Sr2Mg(BO3)2 is an insulator whose band gap is about 7.21 eV. Trimagnesium dinitride (Mg3N2) is characterized by a band gap of 2.8 eV.